ReO3 has a band gap of 0 eV. It is a metal. The conduction band of Sr2PbO4 lies approximately 1.75 eV above its valence band. E_g(B2O3) = 9.0 eV. Consider FeCr2O4, which has a band gap of 2.5 eV. For ZnBaOS, the band gap is about 3.9 eV. It takes around 1.31 eV to lift an electron across the band gap of ZnFe4CoO8. It takes about 2.7 eV to lift an electron across the band gap of WO3. The band gap of GdCrO3 is 3.21 eV. For Ce2TeO2, E_g = 2.1 eV. What is the band gap of V2Zn3O8? It is 2.96 eV.